Laboratory data

BaSnO3 (Pm-3m, powder, diffuse reflectance) by measurement -> band gap 3.1 eV
CsPbBr1.5Cl1.5 (Pnma) by measurement -> band gap 2.7 eV
TiS3 (P21/m) by measurement -> band gap 1.0 eV
MgO (Fm-3m) by measurement -> band gap 7.8 eV
NiI2 (R-3m, film, 1 layer, scanning tunnelling spectroscopy, 2 K) by measurement -> band gap 2.0 eV
CuGa0.13In0.87Te2 (I-42d, optical absorption) by measurement -> band gap 1.0 eV
Al0.2Ga0.8N (P63mc, photoluminescence peak) by measurement -> band gap 3.8 eV
Pb2Pd(SeO3)2Cl2 (P21/c, powder, diffuse reflectance absorption edge) by measurement -> band gap 2.0 eV
SnWO4 (Pnna, film, orthorhombic alpha, spectroscopic ellipsometry) by measurement -> band gap 1.7 eV
BaCd2As2 (P-3m1, powder, photoluminescence) by measurement -> band gap 0.7 eV
BiOF (P4/nmm, powder, diffuse reflectance) by measurement -> band gap 3.9 eV
InBr (Cmcm, an indirect exciton gap, at 2 K, by wavelength-modulated absorption, on a single crystal) by measurement -> band gap 2.1 eV